It takes around 5.7 eV to lift an electron across the gap of cesium lithium yttrium bromide.

CsBaAsS4 is known to have a gap of 2.91 eV.